Values from experiment

Ag2Te (P21/c, powder, 295 K): Pressure at which monoclinic P21/c Ag2Te begins to transform to the orthorhombic Cmca (Cmce) phase on compression at room temperature (first new diffraction peaks; the two phases still coexist at 2.6 GPa; reversible on release) by measurement -> value 2.2 GPa
LaGaO3 (R-3c): Hydrostatic pressure above which LaGaO3 takes the rhombohedral R-3c structure, transforming on compression from the orthorhombic Pbnm phase found at ambient conditions by measurement -> value 2.2 GPa
CdCr2Se4 (Fd-3m, powder, cubic spinel to tetragonal I-4): cubic Fd-3m to tetragonal I-4 by measurement -> value 10 GPa
MnGe (P213, powder): Pressure at which the ordered Mn moment drops from its high-spin to its low-spin value at low temperature, on compression by measurement -> value 6 GPa
BaTiO3 (R3m, perovskite, orthorhombic to rhombohedral, 0 K): orthorhombic-rhombohedral transition pressure extrapolated to Tc = 0 K by measurement -> value 5.4 GPa
Rb (Cmce, powder, oC16 to hP4 (dhcp), 300 K): oC16 (Rb-VI) to hP4 (Rb-VII), onset; phases coexist to 264 GPa by measurement -> value 207 GPa
TiO2 (C2/m, nanostructure): Approximate pressure at which all Raman modes of TiO2(B) nanoribbons vanish on room-temperature compression, as the crystal turns amorphous by measurement -> value 16 GPa
MgF2 (P42/mnm, 300 K): Pressure at which rutile MgF2 turns into the CaCl2-type (Pnnm) phase on compression at 300 K; Pnnm is the stable form above it by measurement -> value 9.9 GPa
Zn2V2O7 (C2/c, powder, alpha (C2/c) to beta type (C2/m), 300 K): C2/c to C2/m, on compression by measurement -> value 0.66 GPa
Rb2S (Fm-3m, powder, 295 K): Upper bound on the pressure at which cubic antifluorite Rb2S transforms to the orthorhombic anticotunnite (Pnma) structure on compression at room temperature; the transition lies somewhere between 1 bar and this pressure by measurement -> value 0.7 GPa
WC (P-6m2, powder): Incompressibility of the a axis under quasi-hydrostatic pressure, in the volume-like convention K_a = -(1/3) dP/dln(a) at zero pressure, from a Birch-Murnaghan fit to a(P) up to 59 GPa (positive: a shrinks under pressure) by measurement -> value 366 GPa
Cs(OsO3)2 (Fd-3m): Approximate pressure above which cubic CsOs2O6 gives way at low temperature to a 'collapsed' phase with a reduced superconducting Tc, with no intermediate phase (inferred from resistivity, not from diffraction) by measurement -> value 9 GPa